Take the band gap of Mo4Ru2Se8 to be approximately 1.3 eV. What is the band gap of AlRu? It has none, as it is a metal. Take the band gap of RuSi0.5Ge0.5 to be around 0.2 eV. It takes around 0.1 eV to lift an electron across the band gap of LiAg3(RuO3)2.